Another example is Ba3Sc2Cu2Se2O5, with a bandgap of 3.09 eV. The bandgap in Mg(ScSe2)2 amounts to approximately 2.3 eV. Eg(ScTlS2) = 1.51 eV. PdAuScAl is a metal (Eg = 0 eV). For Sr3Sc2Cu2S2O5, Eg = 3.14 eV. Ba3Sc2Ag2Se2O5 has a 2.58 eV bandgap. Gd1.05Sc0.95Se3 is a semiconductor. Its bandgap is 1.2 eV. What is the bandgap of Ba2SrSc2Cu2S2O5? It is about 3.12 eV. KSc(SeO3)2 is an insulator with a bandgap of approximately 5.4 eV. Rh4Sc5Si10 is metallic, so its bandgap is 0 eV.